For YRuB2, the gap is zero.

For yttrium indium oxide, the gap is 3.8 eV.

Yttrium orthoniobate (YNbO4) is a wide-gap material. Its gap is approximately 4.4 eV.

What is the gap of Y2C2Br2? It has none, as it is a metal.

Yttrium disilicide (YSi2) is a metal, with no gap.

The gap of Y3Co is 0 eV, as it is metallic.

YCrB4 is known to have a gap of around 0.2 eV.

What is the gap of Y2GdSbO7? It is approximately 2.44 eV.

Yttrium titanium oxysulfide and BiYWO6 have gaps of 1.9 and 2.71 eV, respectively.